Values from experiment

- RbVI3 (P63cm, at a low temperature, by neutron scattering, for V): ordered moment (experimental) 1.44 μB
- LuCrO3 (Pnma, at 1.5 K, by neutron diffraction, on a powder, for Cr): ordered moment (experimental) 2.76 μB
- Ba2YbRuO6 (Fm-3m, powder, for Yb, 10 K): ordered moment (experimental) 1 μB
- BaMn2Sb2 (I4/mmm, tetragonal ThCr2Si2-type, for Mn, 6 K): ordered moment (experimental) 3.83 μB
- Mn5Ge3 (P63/mcm, hexagonal D8_8 Mn5Si3-type, for Mn): ordered moment (experimental) 2.6 μB
- ErMg2 (P63/mmc, powder, for Er, 3.7 K): ordered moment (experimental) 7.6 μB
- LaCo5 (P6/mmm, powder, for Co, 293 K): ordered moment (experimental) 1.76 μB
- Sr2MnGaO5 (Ima2, powder, for Mn): ordered moment (experimental) 3.16 μB